Table 2. Band gap of some solids
Material	Eg (eV)
MgSrSnSe4	1.8
CeMg	0
Cs2MgSn3Se8	1.92
LiMgBi	0.4
lead magnoniobate	3.41
CeMg2	0